| Material | Bandgap (eV) |
|---|---|
| BaHf0.331Zr0.669S3 | 1.88 |
| Tl3PS4 | 2.2 |